Reported measurements

[measured] CrB (Cmcm): Maximum solid solubility of Mo in orthorhombic CrB in equilibrium at 1400 °C, from the measured Mo-Cr-B isothermal section (in at.% Mo, which the source elsewhere counts over all atoms including boron; a solubility limit, not a mixing enthalpy): value = 40 at.% Mo
[measured] TiCo2 (Fd-3m): Solubility limit of Mo in cubic (C15) TiCo2 at 950 °C: the greatest Mo content, as a percentage of all atoms, that the cubic Laves phase takes into solid solution: value = 4.7 at.% Mo